Experimental results

## La2Fe2S2O3 (I4/mmm, powder)
Experimental results
unit cell: a = 4.04 Å, c = 17.93 Å

## Li2CuO2 (Immm)
Experimental results
unit cell: a = 2.86 Å, b = 3.65 Å, c = 9.38 Å, 9.8 Å³ per atom

## Ti0.32Al0.63W0.05N (Fm-3m, NaCl structure (cubic))
Experimental results
unit cell: a = 4.17 Å

## AsS (P21/c, 293 K)
Experimental results
unit cell: 25.1 Å³ per atom

## LiBH14C6O2F4 (P212121, 110 K)
Experimental results
unit cell: a = 7.11 Å, b = 9.28 Å, c = 15.68 Å, 9.2 Å³ per atom

## TeRh (P63/mmc)
Experimental results
unit cell: a = 3.99 Å, c = 5.66 Å, 19.5 Å³ per atom

## TiAg2O3 (C2/c)
Experimental results
unit cell: 13.2 Å³ per atom

## Ho2BiO2 (I4/mmm, powder)
Experimental results
unit cell: a = 3.86 Å

## LaGe5 (Immm)
Experimental results
unit cell: a = 4.03 Å, b = 6.31 Å, c = 9.98 Å

## Ca2CrTaO6 (P21/c, powder)
Experimental results
unit cell: a = 5.43 Å, b = 5.5 Å

## Sc (P63/mmc)
Experimental results
unit cell: a = 3.31 Å, c = 5.27 Å, 25.0 Å³ per atom

## UPdSe3 (Pnma)
Experimental results
unit cell: a = 8.13 Å, b = 8.72 Å, c = 6.27 Å, 22.2 Å³ per atom

## YbAl3Pd2 (P6/mmm, 140 K)
Experimental results
unit cell: a = 9.28 Å, c = 4.2 Å, 17.4 Å³ per atom

## OsO2 (P42/mnm)
Experimental results
unit cell: a = 4.5 Å, c = 3.18 Å, 10.7 Å³ per atom

## Fe2P2O7 (P1)
Experimental results
unit cell: 11.1 Å³ per atom

## Nb0.8Ti0.2FeSb (F-43m, 95.3% dense)
Experimental results
unit cell: a = 5.94 Å

## InAs0.2P0.8 (F-43m, 300 K)
Experimental results
unit cell: a = 5.91 Å

## K3P2H7C4O12 (P-1)
Experimental results
unit cell: 12.4 Å³ per atom

## ErFeC2 (Amm2, polycrystal)
Experimental results
unit cell: a = 3.53 Å, b = 4.54 Å, c = 5.98 Å

## BaCu3O4 (Cmmm)
Experimental results
unit cell: a = 5.54 Å, b = 10.97 Å, c = 3.94 Å, 15.0 Å³ per atom

## SnSe (Pnma, powder, orthorhombic, Pnma setting)
Experimental results
unit cell: a = 11.5 Å, b = 4.1 Å, c = 4.4 Å

## MnC4O2N8H4 (P21/c, 293 K)
Experimental results
unit cell: 10.9 Å³ per atom

## Ni3Mo (Pmmn)
Experimental results
unit cell: a = 4.23 Å, b = 5.06 Å, c = 4.45 Å, 11.9 Å³ per atom

## SrCdSe2O6 (P21/c, 273 K)
Experimental results
unit cell: 16.3 Å³ per atom